{"formula": "TaNb (Im-3m)", "source": "lab-measured", "unit cell": "a = 3.3 Å"}
{"formula": "K2PtBr6 (Fm-3m)", "source": "lab-measured", "unit cell": "a = 10.29 Å"}
{"formula": "La3AlO (Pm-3m, powder)", "source": "lab-measured", "unit cell": "a = 5.03 Å"}
{"formula": "Mg2TiO4 (Fd-3m)", "source": "lab-measured", "unit cell": "a = 8.44 Å"}
{"formula": "BH10C6NO3 (P21/c, 100 K)", "source": "lab-measured", "unit cell": "9.1 Å³ per atom"}
{"formula": "PuPt2 (Fd-3m)", "source": "lab-measured", "unit cell": "a = 7.63 Å, 18.5 Å³ per atom"}
{"formula": "CrF2 (P21/c)", "source": "lab-measured", "unit cell": "a = 3.5 Å"}
{"formula": "Ce2Mn3Cu9P7 (P-6, 173 K)", "source": "lab-measured", "unit cell": "a = 9.66 Å, c = 3.87 Å, 14.9 Å³ per atom"}